| Crystal | Eg (eV) |
|---|---|
| Lu2O3 | 5.5 |
| Lu3NbO7 | 3.8 |
| Lu | 0 |
| LuMnO3 | 1.1 |
| Cs2NaLu0.995Ce0.005Br6 | 6.46 |
| LuB2C2 | 0 |
| Lu2CoGa8 | 0 |
| Lu0.5Yb0.5VO4 | 3.66 |
| LuI3 | 4.2 |
| Lu2S3 | 3.18 |